Ca3Cu2O4Cl2 possesses a forbidden gap of approximately 1.4 eV. CuCl (E_g = 3.4 eV) is a wide-gap material. What is the forbidden gap of AgCl? It is about 3.2 eV. Rb2SnBr3Cl3 is a wide-gap material whose forbidden gap is around 3.14 eV.